For Cu3SbSe3, $E_g$ = 0.95 eV.

InSb ($E_g$ = 0.17 eV) is a narrow-gap material.

ErPdSb has a band gap of approximately 0.28 eV.

Going from Bi0.3Sb1.7Te3 to Cs3Sb2Br9, the band gap rises from 0.2 eV to 2.36 eV.

The valence and conduction bands of SbI3(S8)3 are separated by around 2.52 eV.

Take the band gap of Cs3Bi0.4Sb1.6Br9 to be around 2.47 eV.

Consider EuZn2Sb2, which has a band gap of approximately 0.45 eV.

MgAgSb's band gap is about 0.16 eV.

NaSbS2's band gap is approximately 1.73 eV.